Measured properties

As measured, CeB2Ru2 (F222) is found to have a unit cell of a = 6.486 Å, b = 9.057 Å, c = 10.026 Å, 14.73 Å³ per atom.
Zn0.13Cd0.87Te (F-43m, film) was studied experimentally, and its unit cell equals a = 6.441 Å.
As measured, GdAu (Cmcm) is found to have a unit cell of a = 3.76 Å, b = 10.94 Å, c = 4.64 Å.
AsS (C2/c) was studied experimentally, and its unit cell equals 25.21 Å³ per atom.